Experimental results

| compound | value [muB per Fe], measured |
|---|---|
| LaCoO3 (R-3c, 1.8 K): Magnetic moment added per Fe atom with 1% of the Co replaced by Fe, at 1.8 K and 7 T, the undoped crystal's magnetization subtracted (close to an isolated S = 5/2 spin, Co staying low-spin) | 5 |
| SrTiO3 (Pm-3m, film): Net room-temperature saturation moment per Fe atom (not the local moment) in as-grown oxygen-deficient SrTiO3 with 35% of Ti replaced by Fe, about 0.19 oxygen vacancies per formula unit; it falls to zero after annealing in oxygen | 0.84 |